Reported measurements

compound & method & value [1e20 cm-3] \\
\hline
GeTe (R3m, polycrystal, 300 K): Hall hole concentration at 300 K with 4% of the Ge in GeTe replaced by Ag; up from 8e20 cm-3 in undoped GeTe & experiment & 17 \\